| Crystal | Band gap (eV) |
|---|---|
| rhenium monosilicide | 0 |
| SrSi6N8 | 3.6 |
| thorium disilicide | 0 |
| KEuSiS4 | 1.72 |
| Li2IrSi3 | 0 |
| Y4S3(Si2O7) | 3.6 |
| bismuth silicon oxide (Bi12SiO20) | 3.25 |
| SrZnSiSe4 | 1.93 |
| lutetium disilicate | 7.15 |
| CeCo9Si4 | 0 |